Some typical values of the bandgap are 1.82 eV for CuGa₃Se₅, 4.36 eV for Ga1.8In0.2O3, 2.1 eV for GdScS₃ and 2.12 eV for CsZnGdTe₃.